It takes 0.48 eV to lift an electron across the band gap of tetraindium tritelluride (In4Te3). Hexaindium heptasulfide (E_g = 0.64 eV) is a semiconductor.